With a band gap of 1.8 eV, Y0.667Cu3Ti4O12 is a semiconductor.

BiOF is known to have a band gap of 3.6 eV.

Pb3Nb2O8 exhibits a band gap of 2.72 eV.

Ba3GeO is a semiconductor. Its band gap is 0.58 eV.

The band gap of Mn2V2O7 is 1.75 eV.

With a band gap of 3.7 eV, BaTi4O9 is a wide-gap material.